Table 4. Forbidden gap of some solids
Material	Eg (eV)
scandium tribromide (ScBr3)	3.5
Mo6S3Br6	1.64
Cs2SnGeBr6	1.9
lead bromide (PbBr2)	4.23